Cs2ZnGe3Te8 and MnTe have band gaps of 1.07 and 1.3 eV, respectively. RhTeCl is a semiconductor whose band gap is 0.7 eV. PbTe0.55Se0.35S0.1 has a 0.32 eV band gap.